| Crystal | E_g (eV) |
|---|---|
| SbTaO4 | 3.7 |
| LaNiO3 | 0 |
| Sr2Nb2O7 | 3.9 |
| Ag2Nb4O11 | 3.1 |
| Gd4O4Se3 | 1.46 |
| NaBi(WO4)2 | 3.47 |
| Cs4HgSe4HO0.5 | 1.7 |
| Ti(SnO2)2 | 1.5 |
| Gd3Ga3Al2O12 | 5.96 |
| CdFe2O4 | 2.3 |